Band gap
- Ce₃Br(SiS₄)₂: 2.82 eV
- Rb₃Bi₂Br₉: 2.62 eV
- BiBr: 0.22 eV
- RbBr: 7.4 eV
- Cs2SnCl4.25Br1.75: 3.77 eV
- NiBr₂: 3.5 eV